Table 1. Gap of some solids
Material	$E_g$ (eV)
Cs2NaFeCl6	2.07
NaCl	8.7
Na3Sn2ClF6	3.88
Na2ZnSe2	2.9
NaGe3P3	2.06
NaSb3F10	5.0
NaInO2	3.9
Na6ZnS4	3.47
SrBi2Nb2O9	3.43
NbSn2	0